Band-gap energy
- silver orthothioarsenite (Ag3AsS3): 2.0 eV
- Cu2SrSiS4: 3.04 eV
- NbS3 (P21/m): 0.38 eV
- SnS0.3Se0.7: 0.91 eV
- La3AsS5Br2: 2.83 eV
- Sn4Se3S: 0.94 eV
- bismuth thioiodide (BiSI): 1.63 eV
- ErMo6S8: 0 eV
- Sr2SnS5: 2.38 eV
- HoMo6S8: 0 eV